| composition | unit cell, experimental |
|---|---|
| PbO2 (Pbcn) | a = 4.948 Å, b = 5.951 Å, c = 5.497 Å, 13.49 Å³ per atom |
| NdOBr (P4/nmm, powder) | c = 7.597 Å |
| C12H10F4Te (P-1, 295 K) | 11.03 Å³ per atom |
| H18PtC6N2Cl4 (P21/c, 293 K) | 10.65 Å³ per atom |